Take the band gap of Li2TiTeO6 to be 3.67 eV. Indium(III) hydroxide is characterized by a band gap of 5.15 eV. It takes 6.0 eV to lift an electron across the band gap of sodium β-alumina (NaAl11O17). Scandium oxide (Sc2O3) is an insulator with a band gap of 6.0 eV. It takes 2.7 eV to lift an electron across the band gap of Sr2ZnMoO6. Lu2O2Bi has no band gap: it is a metal. Another example is Cu2PbO2, with a band gap of approximately 1.7 eV. It takes 9.0 eV to lift an electron across the band gap of beryllium aluminate. The accepted value for the band gap of V2PbO6 is approximately 2.6 eV. AgIn0.95Sn0.05O2 ($E_g$ = 2.05 eV) is a semiconductor.